Going from Cu2ZnSiTe4 to K2Cd3Te4, the gap rises from 1.47 eV to 2.26 eV. What is the gap of copper aluminum ditelluride? It is about 2.06 eV. Pb0.975Na0.025Se0.5S0.25Te0.25 possesses a gap of 0.28 eV. The gap of Cu0.2Ag0.8InTe2 is 0.93 eV. Consider PbTb2Te4, which has a gap of about 0.49 eV. MnZnTe2 is a semiconductor. Its gap is 2.0 eV. The conduction band of zinc indium telluride lies around 1.4 eV above its valence band. Consider CsZnLaTe3, which has a gap of 2.12 eV. HgIn2Te4 has a 0.86 eV gap.